formula & method & band gap [eV] \\
\hline
Ti0.995Gd0.005O2 (I41/amd, nanostructure, UV-vis) & experiment & 3.23 \\
LiNb0.55Ta0.45O3 (R3c, UV absorption edge) & experiment & 4.13 \\